| Compound | Eg (eV) |
|---|---|
| osmium disilicide | 1.4 |
| osmium monosilicide | 0.34 |
| NaOsO₃ | 0.1 |
| OsAs₂ | 0.9 |
| NdOs₄As₁₂ | 0 |
| osmium diphosphide (OsP₂) | 1.2 |
| B₂OsSc | 0 |
| Y₃Os₈B₆ | 0 |
| OsAsS | 1.3 |
| Ca₂Os₂O₇ | 0.24 |